Going from CsCdInTe3 to Ag0.5In0.5ZnS2, the energy gap rises from 1.78 eV to 1.95 eV.

Y2InSbO7 possesses an energy gap of about 2.62 eV.

Another example is Cd(InTe2)2, with an energy gap of approximately 1.15 eV.

InHg has no energy gap: it is a metal.

With an energy gap of 1.9 eV, AgInS2 (chalcopyrite) is a semiconductor.